Measured properties

- YVO4 (I41/amd, powder): Volume per formula unit with Sc on 40% of the Y sites, in YVO4 that also has 2% Bi (down from 79.9 A^3 without Sc): value (experimental) 76.4 A^3 per formula unit